In the laboratory, PrAlGe (I41md, roughly, in size, magnetised along c, from Hall and longitudinal resistivities, on a single crystal) shows an anomalous hall conductivity of 680 S/cm.

In the laboratory, LaCrGe3 (P63/mmc, in size, with the magnetisation along c, the easy axis, at 2 K, from the Hall and longitudinal resistivities, on a single crystal) shows an anomalous hall conductivity of 1160 S/cm.

In the laboratory, Co2MnGa (Fm-3m, in size, the intrinsic part, from 2 to 250 K, from the anomalous Hall resistivity's scaling, on a single crystal) shows an anomalous hall conductivity of 1164 S/cm.

In the laboratory, Nd4Sb3 (I-43d, roughly, in size, the intrinsic part, at 40 K, by scaling of the Hall effect, on a polycrystal) shows an anomalous hall conductivity of 990 S/cm.

In the laboratory, MnBi (P63/mmc, in size, the intrinsic part, with the magnetisation along a, above 90 K, by scaling of the Hall resistivity, on a single crystal) shows an anomalous hall conductivity of 450 S/cm.

According to lab measurements, MnAlGe (P4/nmm, roughly, in size, with the magnetisation along c, at 2 K, from the Hall resistivity, on a single crystal) has an anomalous hall conductivity of 700 S/cm.